Ho4O4Se3
Band gap: 1.34 eV

Sr2GaNbO6
Band gap: 3.8 eV